BaHf0.54Zr0.46S3 is a semiconductor whose forbidden gap is 1.94 eV. Ba has a forbidden gap of 0 eV. It is a metal. Another example is CsBaAsS₄, with a forbidden gap of 2.91 eV. BaHg is metallic, so its forbidden gap is 0 eV.